rubidium germanium chloride (RbGeCl3)
Band gap: 3.9 eV

rubidium hydride
Band gap: 4.91 eV

rubidium hexaiodotellurate(IV)
Band gap: 1.43 eV

RbTaN2
Band gap: 2.5 eV

rubidium tetrachloroaurate (RbAuCl4)
Band gap: 2.37 eV

Rb2LiVO4
Band gap: 3.8 eV

elemental rubidium (Rb)
Band gap: 0 eV

RbCuZrS3
Band gap: 1.44 eV

Rb2PdC2
Band gap: 2.77 eV

Rb3Sb2Br9
Band gap: 2.48 eV